K2Cu2GeS4
Band-gap energy: 2.3 eV

TlS2
Band-gap energy: 1.4 eV

Mg2SnS4
Band-gap energy: 2.05 eV

Pb7S2Br10
Band-gap energy: 2.0 eV

CsGaS3
Band-gap energy: 2.78 eV

LaS0.813Se0.187F
Band-gap energy: 2.53 eV

Pb9Sb22S42
Band-gap energy: 1.48 eV

Rb2InP2S7
Band-gap energy: 3.23 eV

GeS0.15Se0.85
Band-gap energy: 1.21 eV

EuZrS3
Band-gap energy: 1.09 eV